What is the bandgap of NaMo₆S₈? It has none, as it is a metal.

For Rb₃Cu₈S₆, the bandgap is zero.